| Crystal | Bandgap (eV) |
|---|---|
| CuBiSCl2 | 1.44 |
| SnBi2S4 | 0.54 |